Experimental results

Task: give the experimental result for Mg2Sn0.95Ge0.05O4 (Fd-3m).
Answer: static permittivity 7.9

Q: What static permittivity has been measured for MgO (Fm-3m, 298 K)?
A: 9.7.

Task: give the experimental result for Ni3TeO6 (R3).
Answer: static permittivity 11

Task: give the experimental result for LiAl(SiO3)2 (C2/c, along c).
Answer: static permittivity 11

Q: What static permittivity has been measured for CoTiO3 (R-3, ilmenite, along c, 300 K)?
A: 13.

Task: give the experimental result for Fe0.93O (R-3m).
Answer: static permittivity 27

Q: What static permittivity has been measured for Ba2HoNbCe0.018O6.04 (Fm-3m, 97% dense)?
A: 38.

Task: give the experimental result for YAl3(BO3)4 (R32, in the basal plane, 295 K).
Answer: static permittivity 12